Reported measurements

Measurements on AgCN (R3m, 298.15 K) yield a standard entropy of 107.2 J/(mol K). By experiment, one obtains for Co2SiO4 (Pnma, olivine, 298.15 K) a standard entropy of 142.6 J/(mol K).